trinickel aluminide (Ni3Al)
Energy gap: 0 eV

CaAlSi
Energy gap: 0 eV

CeCuAl3
Energy gap: 0 eV

CuAl0.5Ga0.5O2
Energy gap: 2.84 eV